Bi4ClI3O4 exhibits an energy gap of 1.81 eV.

Ag0.65Bi0.45I2 is a semiconductor with an energy gap of 1.5 eV.